Experimental results

## Cs2Sn0.9901Te0.0099Cl6 (Fm-3m)
Measured results
unit cell: a = 10.386 Å

## K2Pb2O3 (I213)
Measured results
unit cell: a = 8.419 Å, 21.31 Å³ per atom

## YB2Ru3 (P6/mmm, powder)
Measured results
unit cell: a = 5.475 Å, c = 3.027 Å

## YbP (Fm-3m)
Measured results
unit cell: a = 5.551 Å, 21.39 Å³ per atom

## HfMo2 (Fd-3m)
Measured results
unit cell: a = 7.577 Å, 18.13 Å³ per atom

## PH3O4 (P212121, 295 K)
Measured results
unit cell: a = 4.621 Å, b = 8.481 Å, c = 14.388 Å, 8.81 Å³ per atom

## DyCuSeO (P4/nmm)
Measured results
unit cell: a = 3.886 Å

## RbVCu2S4 (Ama2, 293 K)
Measured results
unit cell: a = 7.382 Å, b = 18.187 Å, c = 5.413 Å, 22.71 Å³ per atom

## NdOs4P12 (Im-3)
Measured results
unit cell: a = 8.064 Å

## Ba3TaFe3Ge2O14 (P321, powder, langasite, 300 K)
Measured results
unit cell: a = 8.617 Å, c = 5.262 Å

## CaCuSb (P63/mmc)
Measured results
unit cell: a = 4.44 Å, c = 8.14 Å

## Ba3V2P6H6O24 (R-3c, 298 K)
Measured results
unit cell: a = 9.423 Å, c = 36.945 Å, 11.55 Å³ per atom